Cd2GaAgS4's band gap is 2.28 eV.

Cadmium tetraphosphide (CdP4)'s band gap is 1.0 eV.